Mn2As4H32S16N8's energy gap is approximately 2.31 eV.

The conduction band of CaMgSi lies 0.26 eV above its valence band.

The energy gap of CeMg3 is 0 eV, as it is metallic.

The accepted value for the energy gap of Mg2Ge0.4Si0.6 is 0.75 eV.

The energy gap in Mg3N2 amounts to 2.8 eV.

Mg10Ir19B16 is a metal (E_g = 0 eV).